Al₂Ag₂Bi₂S₃Cl₈ is characterized by a band gap of 2.2 eV. Take the band gap of AlAs to be 2.16 eV. AgAlSnSe₄ exhibits a band gap of approximately 1.85 eV. What is the band gap of Zr₃Al₂? It has none, as it is a metal.